Forbidden gap
- MnAs₃H₄S₆N: 2.08 eV
- Zn₃As₂: 0.93 eV
- IrAs₂: 1.0 eV
- PtAs₂: 0.5 eV